Another example is NaNO₂, with a forbidden gap of 3.14 eV.

Bi₂O₂NCN's forbidden gap is around 1.8 eV.

C₈H₆Cl₂N₂ has a 3.8 eV forbidden gap.

What is the forbidden gap of CaZn₂N₂? It is 1.9 eV.